compound	value (measured) [MHz]
InNi3 (P63/mmc, 295 K): Nuclear quadrupole interaction frequency e2Qq/h (magnitude, no sign given) of isolated 111Cd probe atoms at trace concentration in Ni3In at room temperature; it measures the local electric field gradient at the Cd atom's site	13.8
InN (P63mc, film, 293 K): Nuclear quadrupole coupling constant (magnitude of eQVzz/h) of a dilute 181Ta atom on a substitutional In site in wurtzite InN, in its 482 keV, spin-5/2 state (Q = 2.36 b), at 293 K. The electric field gradient at Ta is axially symmetric and lies along c. The Ta forms in place by decay of implanted 181Hf (about 4e18 Hf per cm3)	666